Reported measurements

In the laboratory, MoSe2 (P63/mmc, 2H) shows a bulk modulus of 45.7 GPa.

In the laboratory, InSb (F-43m) shows a bulk modulus of 47.3 GPa.

According to lab measurements, Dy2Ti2O7 (Fd-3m) has a bulk modulus of 197 GPa.

According to lab measurements, Be22Re (Fd-3m, powder, cubic ZrZn22 type, 300 K) has a bulk modulus of 155 GPa.

In the laboratory, Sc4C3 (I-43d) shows a bulk modulus of 157 GPa.

According to lab measurements, BaCO3 (Pnma) has a bulk modulus of 50.4 GPa.

According to lab measurements, CN2 (I-42d) has a bulk modulus of 419 GPa.

According to lab measurements, BaFe2Se3 (Pnma, powder) has a bulk modulus of 33 GPa.

According to lab measurements, V3Si (Pm-3n, 300 K) has a bulk modulus of 171 GPa.

In the laboratory, AgGaO2 (R-3m, powder, delafossite) shows a bulk modulus of 172 GPa.

According to lab measurements, LaC2 (I4/mmm, powder, tetragonal CaC2-type, 300 K) has a bulk modulus of 76.3 GPa.

According to lab measurements, CaF2 (Pnma, powder) has a bulk modulus of 74 GPa.

According to lab measurements, YS (Fm-3m) has a bulk modulus of 96.95 GPa.

In the laboratory, PbS (Fm-3m) shows a bulk modulus of 52.9 GPa.

In the laboratory, KZnF3 (Pm-3m) shows a bulk modulus of 77.6 GPa.

In the laboratory, YVO4 (I41/a, powder) shows a bulk modulus of 138 GPa.